| Crystal | Band gap (eV) |
|---|---|
| dimanganese phosphide | 0 |
| Yb(MnSb)2 | 0.4 |